Take the band gap of La(OH)SO4 to be about 5.18 eV.

The band gap of Na2H3C3N3O4 is 5.06 eV.